Table 7. Band-gap energy of some solids
Material	Eg (eV)
LaTiO₃	0.2
Bi₂Ti₂O₇	3.0
Zr0.2Ti0.8S3	1.19
Ti₂S	0
CaLa₂Ti₃O₁₀	3.4
Ti0.25Zr0.75	0